Measured properties

Mg0.6Fe0.4O (Fm-3m, rocksalt, 300 K) by measurement -> bulk modulus 166 GPa
B2O3 (Cmc21, powder) by measurement -> bulk modulus 169 GPa
Gd2O3 (C2/m, powder) by measurement -> bulk modulus 147 GPa
SiC (P63mc, 6H polytype, 300 K) by measurement -> bulk modulus 226 GPa
YbAl3 (Pm-3m, powder, 295 K) by measurement -> bulk modulus 65.2 GPa
TiSi2 (Fddd) by measurement -> bulk modulus 148.9 GPa
Sr(NO3)2 (Pa-3, 293 K) by measurement -> bulk modulus 33.66 GPa
Rh (Fm-3m) by measurement -> bulk modulus 270 GPa
BeS (F-43m) by measurement -> bulk modulus 105 GPa
FeHO2 (Pnma, powder) by measurement -> bulk modulus 112.3 GPa
PrMnO3 (Pnma, powder, orthorhombic perovskite, 300 K) by measurement -> bulk modulus 139 GPa
C3N4 (I-42m) by measurement -> bulk modulus 383 GPa
NiCO3 (R-3c, powder, calcite structure, 300 K) by measurement -> bulk modulus 131 GPa
InCuTe2 (I-42d) by measurement -> bulk modulus 45.4 GPa
LuPO4 (I41/amd, powder) by measurement -> bulk modulus 184 GPa
Mg3(PO4)2 (P21/c, powder, chopinite (Mg-sarcopside), Mg3(PO4)2-II, 300 K) by measurement -> bulk modulus 81.6 GPa
PdTe2 (P-3m1, powder, trigonal layered CdI2-type, 300 K) by measurement -> bulk modulus 62.9 GPa
BiPO4 (P21/c, powder) by measurement -> bulk modulus 117 GPa
TiP2O7 (Pa-3, powder) by measurement -> bulk modulus 42 GPa
SnO2 (Pbcn, powder) by measurement -> bulk modulus 199 GPa
V (Im-3m) by measurement -> bulk modulus 158.9 GPa
CuFeS2 (I-42d, powder, chalcopyrite, tetragonal, 300 K) by measurement -> bulk modulus 77 GPa
CePt2In7 (I4/mmm, powder, body-centered tetragonal, 293 K) by measurement -> bulk modulus 81.1 GPa
Os (P63/mmc, 300 K) by measurement -> bulk modulus 405 GPa